Measured properties

- LiNbO3 (R3c): Approximate share of Au atoms displaced off the threefold c axis (probably at tetrahedral sites, though small Au clusters aren't excluded) in Au-implanted, annealed LiNbO3 with Au/Nb about 0.005; the rest lie on the c axis, spread over several sites along the Nb, Li and vacancy strings rather than on the Li site alone: value (experimental) 20 % of Au atoms